GdScO3 (Pnma) by measurement -> elastic constant C12 123 GPa